Values from experiment

composition, source, unit cell
"Tl5Cu14Se10 (C2/m, 293 K)", experimental, 20.1 Å³ per atom
LiFeP (P4/nmm), experimental, c = 6.04 Å
NdSeClO3 (Pnma), experimental, "a = 11.15 Å, b = 5.35 Å, c = 13.57 Å, 16.9 Å³ per atom"
"MnCo0.85Fe0.15Si (Pnma, 295 K)", experimental, "a = 5.83 Å, b = 3.7 Å, c = 6.87 Å"
"V3Ga0.435Sb0.565 (Pm-3n, 295 K)", experimental, a = 4.9 Å
"C12H6I2N (P-1, 293 K)", experimental, 13.9 Å³ per atom
"YAlO3 (Pnma, powder)", experimental, c = 5.18 Å
"TbMgNiCo3 (F-43m, 295 K)", experimental, a = 7.07 Å
GdTaO4 (C2/c), experimental, b = 11.07 Å
CsIO3 (R3m), experimental, c = 8.09 Å
"ScCuO2 (P63/mmc, 250 K)", experimental, "a = 3.22 Å, c = 11.4 Å, 12.8 Å³ per atom"
"KCoAsO4 (R-3, powder, 295 K)", experimental, "a = 5.04 Å, c = 28.76 Å"